The bandgap is 1.9 eV for CsSn0.66Ge0.34Br3, 3.33 eV for Cs2SnBr4.25Cl1.75, 2.62 eV for Rb₃Bi₂Br₉, 3.0 eV for CsHgBr₃, 2.86 eV for CsPbBr0.3Cl2.7, 3.6 eV for HgBr₂, 7.4 eV for KBr, 2.39 eV for TlPb2Br0.5I4.5, 4.39 eV for CuAlBr₄ and 3.91 eV for CsPb2Cl1.77Br3.23.